The conduction band of Cs2HgSe2 lies 2.9 eV above its valence band.

AgIn5Se8 is a semiconductor whose energy gap is 1.1 eV.

It takes about 1.66 eV to lift an electron across the energy gap of HfS1.2Se0.8.

Another example is GeS0.15Se0.85, with an energy gap of approximately 1.21 eV.

Eg(Fe0.17ZrSe2) = 0.43 eV.

Consider SnSe0.67S0.3I0.03, which has an energy gap of 0.97 eV.

The energy gap of FeSe2 is about 0.9 eV.

AgBiSeO is a semiconductor with an energy gap of approximately 0.95 eV.

For InMo3Se3, the energy gap is zero.

TlNi2Se2 is metallic, so its energy gap is 0 eV.